Measured properties

compound	highest zone-centre phonon (experimental) [cm⁻¹]
TmVO4 (I41/amd)	894
Cs2FeP2Se6 (P21/c, powder)	478
AuCN (P6mm, powder)	2236
Cd0.17Zn0.83Se (F-43m)	220
CsLaNb2O7 (P4/mmm, powder)	930
Bi2Te3 (R-3m, film)	133.5
S (C2/c, 183 K)	495
Ta3Se12I (P4/mnc, 300 K)	291.7
CuTe2Cl (P21/c, powder)	217
Al(OH)3 (P21/c, powder, gibbsite)	3620
TiS3 (P21/m, powder, monoclinic, TiS3-type (B variant))	554
Cs3Bi2Br9 (P-3m1, few layer, 2 layers, trigonal layered perovskite)	192.4
Eu2Ir2O7 (Fd-3m, 295 K)	680.2
AgSO4 (C2/c, powder)	1150
Pr2CuO4 (I4/mmm, film, T' structure)	500
Cd(IO3)2 (P212121, powder, 35 K)	813
PbWO4 (I41/a, scheelite, 300 K)	906
KPO2F2 (Pnma)	1340
Al4C3 (R-3m, the highest of six Raman-active modes, at room temperature, by Raman spectroscopy, on a powder)	864
CdS (F-43m, film, 4.1 nm, 100 K)	246
Ge0.94Sn0.06 (Fd-3m, 300 K)	296.3
EuFe2As2 (I4/mmm)	263.4
LiSeCN (Pnma, powder)	2090
Sb (Cmce, film, 2.1 nm)	160.6
CrO2 (P42/mnm)	682
MoTe2 (P21/m, monolayer, 1T' monolayer)	271
Fe2O3 (R-3c, film, hematite (alpha))	611
NiS (R3m, film)	371
Na2MoO4 (Fd-3m, powder, cubic spinel, 300 K)	888
BCl (P42/nmc)	1302
GdGa3(BO3)4 (R32, powder)	1343
BaMnO3 (P63mc, polycrystal, 300 K)	663